PdRhO2 has no energy gap: it is a metal.

Ta4Pd3Te16 is a metal, with no energy gap.